CuTe2I exhibits a band gap of approximately 1.2 eV. For Cu6PS5Br, $E_g$ = 2.2 eV. Ti2CuS4 has a band gap of 0 eV. It is a metal. Cu3YTe3's band gap is 0.72 eV. With a band gap of 0.94 eV, Cu2CdSnSe4 is a semiconductor. The accepted value for the band gap of Cu0.11Li0.89GaO2 is 3.0 eV.